Table 6. Band gap of some solids
Material	$E_g$ (eV)
HfS1.81Te0.19	0.88
HfNiSn	0.49